CsInSn2S6 is characterized by a band gap of about 2.47 eV.

The conduction band of ZnIn2S4 (hexagonal) lies 2.29 eV above its valence band.

What is the band gap of In4SnSe4? It is 1.6 eV.

The band gap of Zn4In2S7 is approximately 2.79 eV.